The band gap of BaAl2O4 is 5.8 eV. Bi12SiO20 ($E_g$ = 3.25 eV) is a wide-gap material. What is the band gap of Ca2CdTeO6? It is approximately 3.9 eV. Bi2Zr2O7 exhibits a band gap of 2.27 eV. NaBrO3 ($E_g$ = 4.85 eV) is a wide-gap material. For Sr2SnO4, the band gap is around 4.6 eV. LaTaON2 is a semiconductor with a band gap of 2.0 eV. Sr3GeOSe4 has a wider band gap (3.52 eV) than PbFe12O19 (2.3 eV). The band gap of Ba0.5Sr0.5Nb2O6 is about 3.4 eV.